Li4CdGe2S7 is a wide-gap material with a band gap of approximately 3.6 eV.

CdS (wurtzite) possesses a band gap of about 2.42 eV.

Take the band gap of Zn0.83Cd0.17Se to be 2.49 eV.

For Cd0.908Zn0.092Te, the band gap is approximately 1.56 eV.

CdF2 has a 8.0 eV band gap.

Zn0.97Cd0.03Se has a 2.66 eV band gap.